Experimental results

| composition | value [at.% Ti], experimental |
|---|---|
| TaNi2 (I4/mmm): Solid-solubility limit of Ti in TaNi2 at 1000 °C: the highest Ti content, in percent of all atoms, measured in the TaNi2 phase of equilibrated Ni-Ti-Ta alloys | 21.9 |
| Zr2Al3 (Fdd2, polycrystal, 1273 K): Solid solubility of Ti in Zr2Al3 at 1000 degC: the most Ti found dissolved in the phase in equilibrated Al-Ti-Zr alloys, as a percentage of all atoms | 0.8 |